Reported measurements

- WSi2 (I4/mmm): elastic constant C13 (experimental) 81 GPa
- C (P63/mmc): elastic constant C13 (experimental) 0 GPa
- SmScO3 (Pnma): elastic constant C13 (experimental) 129 GPa
- Ca3TaGa3(SiO7)2 (P321, 4.2 K): elastic constant C13 (experimental) 71 GPa
- Ru (P63/mmc, 295 K): elastic constant C13 (experimental) 175 GPa
- Zr (P63/mmc): elastic constant C13 (experimental) 67 GPa
- Ca3TaGa1.5Al1.5Si2O14 (P321, 296 K): elastic constant C13 (experimental) 77 GPa
- Ga2O3 (C2/m): elastic constant C13 (experimental) 160 GPa
- Al0.995Fe0.005HO2 (Pnma): elastic constant C13 (experimental) 68 GPa